Reported measurements

| composition | ordered moment [μB], measured |
|---|---|
| CeAg2Ge2 (I4/mmm, roughly, in an amplitude-modulated spin-density wave, at 1.5 K, by neutron diffraction, on a single crystal, for Ce) | 1.23 |
| YMn0.9Ga0.1O3 (P63cm, doped, hexagonal, for Mn, 6 K) | 2.07 |